Measured properties

[experimental] C10H5ClO3 (P-1, 100 K): unit cell = 10.9 Å³ per atom
[experimental] C21H12OS2 (P2/c, 293 K): unit cell = 10.9 Å³ per atom
[experimental] SnS (Pnma, film): unit cell = a = 11.22 Å
[experimental] K3Ta2Ag3Se8 (C2/c): unit cell = 30.0 Å³ per atom
[experimental] C15H19IN2O4S2 (P1, 193 K): unit cell = 10.8 Å³ per atom
[experimental] Ga2Cu (P4/mmm): unit cell = a = 2.83 Å, c = 5.84 Å, 15.6 Å³ per atom
[experimental] V2P0.8As0.2C (P63/mmc, 293 K): unit cell = a = 3.09 Å, c = 11.04 Å
[experimental] CdGeP2 (I-42d): unit cell = a = 5.74 Å, c = 10.77 Å, 22.2 Å³ per atom